RbHgSbSe3 possesses a forbidden gap of around 1.75 eV.

CuSbPbS1.5Se1.5's forbidden gap is approximately 1.06 eV.

Ca2Sb2O7 is a wide-gap material whose forbidden gap is approximately 4.02 eV.

Al0.4Ga0.6Sb is a semiconductor with a forbidden gap of around 1.16 eV.

With a forbidden gap of 4.3 eV, SbF3 is a wide-gap material.

What is the forbidden gap of La3Sb4Au3? It is about 0.15 eV.